Table 9. Band gap of some solids
Material	Eg (eV)
ErPdSb	0.28
SbSI	1.84
Cs3Sb1.86Bi0.14Cl9	2.88
Bi1.5Sb0.5Te1.7Se1.3	0.24